Energy gap
- K₂SnAs₂S₆: 1.89 eV
- thallium vanadium sulfide: 1.8 eV
- Pb₁₀Ag₃Sb₁₁S₂₈: 1.39 eV
- RbCuZrS₃: 1.44 eV
- copper iron sulfide (CuFeS₂): 0.53 eV
- BaHf0.64Zr0.36S3: 1.96 eV
- EuZrS₃: 1.09 eV
- lithium gallium disulfide (LiGaS₂): 4.15 eV
- elemental sulfur (S): 2.6 eV
- nonacobalt octasulfide: 0 eV